Band gap
- thallium lead iodide (TlPbI3): 2.3 eV
- TlHgCl3: 2.74 eV